The band gap in V2Zn3O8 amounts to around 2.96 eV. Cu2PHO5 is a wide-gap material. Its band gap is 3.2 eV. With a band gap of 0.65 eV, VO2 is a semiconductor. The accepted value for the band gap of ZnS0.7O0.3 is approximately 3.1 eV. The valence and conduction bands of BiMn2O5 are separated by approximately 1.2 eV. Sn(IO3)4 (Eg = 3.96 eV) is a wide-gap material. C5H6ClN3O2 is a semiconductor whose band gap is about 2.87 eV. NaNbO3 has a band gap of 3.4 eV. Eg(Pb0.4Ca0.3Sr0.3MoO4) = 3.4 eV. Eg(Y3GaO6) = 5.49 eV.